The band gap of OsP₄ is 0.4 eV.

What is the band gap of IrOsY? It has none, as it is a metal.

For LaOs₄P₁₂, the band gap is zero.

Os₂Si₃ is a semiconductor. Its band gap is around 2.3 eV.

OsTa is metallic, so its band gap is 0 eV.

LuOs₃B₂ has no band gap: it is a metal.

BaOs₄P₁₂ is a metal, with no band gap.

The band gap of Os is 0 eV, as it is metallic.

The band gap of B₂LuOs is 0 eV, as it is metallic.

$E_g$(Ca₂NiOsO₆) = 0.33 eV.